Band gap
- nickel monoaluminide: 0 eV
- Si4Al2O2N6: 6.2 eV
- lithium strontium hexafluoroaluminate (LiSrAlF6): 10.4 eV
- CeCu3Al2: 0 eV